Experimental results

Si (Fd-3m, 295 K): piezoresistance coefficient π44 (off-diagonal resistivity, as a fraction of the unstressed resistivity, per unit of shear stress in the cube axes, tension being positive) of lightly doped p-type silicon, at room temperature by measurement -> value 138.1 × 10⁻¹¹ per Pa